Measured properties

Eu (Im-3m) by measurement -> Néel temperature 90 K